With a band gap of around 2.7 eV, YVSe₂O₈ is a semiconductor. V₃N has no band gap: it is a metal. V₃AsN is metallic, so its band gap is 0 eV. For Lu0.5Tm0.5VO4, E_g = 3.66 eV.